| Compound | Forbidden gap (eV) |
|---|---|
| cerium fluorosulfide | 2.08 |
| calcium fluoride | 12.0 |
| LaFS0.25Se0.75 | 2.28 |
| antimony trifluoride (SbF3) | 4.3 |
| silver subfluoride | 0 |
| cadmium fluoride (CdF2) | 8.0 |
| potassium fluorosilicate | 9.6 |
| zinc(II) fluoride | 7.0 |
| LiSAF (LiSrAlF6) | 10.4 |
| C16H22Cl6F2N2Sn | 4.24 |